Measured properties

When Ru (P63/mmc) is measured, the melting point is 2610 K.
When In2FeS4 (Fd-3m, polycrystal) is measured, the melting point is 1400 K.
When Zr (Im-3m) is measured, the melting point is 2130 K.
When Ti3Au (Pm-3n) is measured, the melting point is 1670 K.
When ZrB2 (P6/mmm) is measured, the melting point is 3520 K.
When Li2ZnGeS4 (Pna21, powder) is measured, the melting point is 1120 K.
Researchers measured GaS (P63/mmc) and found that its melting point is 1240 K.
Researchers measured NaReO4 (I41/a) and found that its melting point is 687 K.